Cs2HgGe3S8's band gap is about 3.27 eV. CdAlInS4 possesses a band gap of 3.2 eV. SnS1.4Se0.6 possesses a band gap of about 1.65 eV. Tl3NbS4 exhibits a band gap of about 2.58 eV. Neodymium(III) sulfide (Nd2S3) has a 2.65 eV band gap. MgDy2S4 possesses a band gap of approximately 2.38 eV. LaTmS3 possesses a band gap of 1.6 eV. The band gap is 3.28 eV in Ag2ZnSiS4, against 1.4 eV in TlS2. With a band gap of 2.84 eV, gallium(III) sulfide (Ga2S3) is a semiconductor.